Table 8. Band gap of some solids
Material	Eg (eV)
Ti0.875V0.125O2	2.59
Cs2NaVCl6	2.64
Ti0.995V0.005O2	3.21
V3As	0